Table 8. Band gap of some solids
Material	E_g (eV)
Cs3Sb	1.6
Cs2UCl6	3.17